Rubidium tetrachloroaurate(III) is a semiconductor whose gap is around 2.37 eV. The conduction band of RbEuAsS₃ lies approximately 2.0 eV above its valence band. Rb₂TiCu₂S₄ is a semiconductor with a gap of around 2.19 eV. Take the gap of RbSnAsS₅ to be 2.07 eV.